compound & method & unit cell \\
\hline
CeAlGa (P6/mmm) & experiment & a = 4.378 Å, c = 4.329 Å \\
Nb2CoP6O21 (P21/c) & experiment & 13.07 Å³ per atom \\
MoPb2O5 (C2/m) & experiment & 16.98 Å³ per atom \\
Ca (Fm-3m) & experiment & a = 5.576 Å, 43.34 Å³ per atom \\
FeH4C3O5 (Pc, 296 K) & experiment & 10.41 Å³ per atom \\
SbO2 (Pna21) & experiment & a = 5.434 Å, b = 4.809 Å, c = 11.779 Å, 12.83 Å³ per atom \\
RbNdTe2 (R-3m) & experiment & c = 25.365 Å \\
Be3P2H4O10 (C2/c) & experiment & 9.15 Å³ per atom \\